[experimental] CsBr (Pm-3m, 9 K): Hydrostatic pressure coefficient of the D exciton (valence band to Cs 5d-like conduction band, upper member of the doublet, 7.194 eV) with level repulsion removed, from a three-level fit to energies measured over 0-7 kbar at 9 K; negative means a shift to lower energy: value = -6.8 meV/kbar